Band gap
- AgCrO2: 1.68 eV
- ZnS0.7O0.3: 3.1 eV
- Sr0.95Ti0.95Cu0.05O3: 3.27 eV
- SiH0.8O0.1Cl0.1: 2.53 eV
- Y3Si5N9O: 4.0 eV
- KGd(WO4)2: 4.3 eV
- LuVO4: 3.8 eV
- LaOBiS2: 1.0 eV
- Zn0.95Mg0.05O: 3.26 eV
- Al2O3 (sapphire): 9.0 eV